CeNiGe3
Band gap: 0 eV

cerium(III) oxide (Ce2O3)
Band gap: 2.4 eV

CeOs4P12
Band gap: 0.3 eV

CePd5Al2
Band gap: 0 eV

Ce3Sb4Au3
Band gap: 0.07 eV

CeIrGe3
Band gap: 0 eV